| Compound | Eg (eV) |
|---|---|
| IrMn3 | 0 |
| Y2Ir2O7 | 0.4 |